Take the band gap of Mg2SnS4 to be 2.05 eV. What is the band gap of GeS2? It is about 3.4 eV. For Ce2S3, E_g = 2.0 eV. For ThS, the band gap is zero. Ba2As2S4.8Se0.2 (E_g = 1.92 eV) is a semiconductor. It takes about 2.31 eV to lift an electron across the band gap of Mn2As4H32S16N8. CuBS2 is a wide-gap material. Its band gap is around 3.61 eV. The band gap in LaBS3 amounts to around 3.18 eV. BaTiS3 is known to have a band gap of approximately 0.3 eV. Cu0.88Ga0.815Ge0.17S2 possesses a band gap of around 2.15 eV.